| Material | $E_g$ (eV) |
|---|---|
| Cu0.8Ni0.2 | 0 |
| SrNi2As2 | 0 |
| Ni2Si | 0 |
| Ce7Ni3 | 0 |
| Ni3Ga | 0 |
| La2Ni2In | 0 |